The band gap is 0.5 eV for K0.8Fe1.6Se2, 1.99 eV for ZnCd2Se3, 0.25 eV for Bi2TeSe2, 0.3 eV for PbTe0.65Se0.35, 1.62 eV for RbTb2CuSe4 and 1.6 eV for Ga2.5As1.5Se1.5.